Cs3Sb0.48Bi1.52Cl9 exhibits a band gap of around 2.88 eV.

For LaBiFe2O6, the band gap is approximately 2.17 eV.

Tl3Bi3(PS4)4 is a semiconductor whose band gap is around 1.88 eV.

Beryllium has a band gap of 0 eV. It is a metal.

Beryllium monoxide ($E_g$ = 10.6 eV) is an insulator.

Nb3Be has no band gap: it is a metal.

Be22Mo has a band gap of 0 eV. It is a metal.

Be22Tc is a metal, with no band gap.

NpBe13 is a metal, with no band gap.

Nb2Be17 is a metal, with no band gap.